Measured properties

By experiment, one obtains for BiCuOSe (P4/nmm, powder) a unit cell of a = 3.929 Å, c = 8.929 Å.
By experiment, one obtains for Tb2Ru3Ge5 (Ibam) a unit cell of a = 9.77 Å, b = 12.35 Å, c = 5.72 Å.
Measurements on C2HO2Cl3 (P21/c, 105 K) yield a unit cell of 17.98 Å³ per atom.
By experiment, one obtains for Th2Zn17 (R-3m) a unit cell of a = 9.03 Å, c = 13.2 Å, 16.35 Å³ per atom.
Measurements on AgI (P6mm) yield a unit cell of a = 4.599 Å, c = 3.762 Å, 34.45 Å³ per atom.
Measurements on Na2BH4ClO4 (P4/nmm) yield a unit cell of a = 7.26 Å, c = 4.847 Å, 10.64 Å³ per atom.
By experiment, one obtains for CrGeTe3 (R-3, polycrystal) a unit cell of a = 6.817 Å, c = 20.532 Å.
Measurements on UIrAl (P-62m, 295 K) yield a unit cell of c = 4.014 Å.
Measurements on KAlF4 (P4/mbm) yield a unit cell of a = 5.045 Å, c = 6.159 Å, 13.06 Å³ per atom.
Measurements on LaB4ClO8 (Cc, 296 K) yield a unit cell of 12.35 Å³ per atom.
By experiment, one obtains for NaGa4Au2 (Pnma, 293 K) a unit cell of a = 16.733 Å, b = 4.333 Å, c = 7.358 Å, 19.05 Å³ per atom.
By experiment, one obtains for NpRu2 (Fd-3m) a unit cell of a = 7.446 Å.